How wide is the band gap in PbFe2Te4? It's 0.55 eV. LaFeSiH is a metal (Eg = 0 eV). What is the band gap of Fe2Ge2La? It has none, as it is a metal. Eg(Fe0.17ZrSe2) = 0.43 eV. FePSe3 is a semiconductor with a band gap of around 1.3 eV. AgFeSe2 is a narrow-gap material. Its band gap is around 0.23 eV.